Th3N4 exhibits a bandgap of approximately 1.7 eV.

The conduction band of Ca5As2(NH)2 lies approximately 2.01 eV above its valence band.